| Compound | E_g (eV) |
|---|---|
| CeCoIn5 | 0 |
| CeZn3P3 | 0.37 |
| Ce2Rh3Si5 | 0 |
| CeV2BiO8 | 1.69 |